Some typical values of the band gap are 1.7 eV for Ba2PbO4, 4.68 eV for C3H7NO2S, 5.88 eV for SrSi2O2N2, 4.43 eV for BaGeOS2, 2.0 eV for Sr2Cu(ClO)2 and 2.6 eV for Si6O3H6.